Values from experiment

V2CoO4 (Fd-3m): Spin plus orbital moment per V atom in Co1.21V1.79O4 (Co on 10.5% of V sites), from XMCD in 0.5 T; negative means antiparallel to the field and to the tetrahedral Co moment; uncertainty 0.12 | lab-measured | value -0.84 muB per V atom
BaVSe3 (P63/mmc): Ordered moment per V atom along the easy c axis (the V chains) in the ferromagnetic state of a single crystal, uncertain by 0.2 muB. The hexagonal crystal is orthorhombically distorted in the ordered state | lab-measured | value 0.6 muB per V atom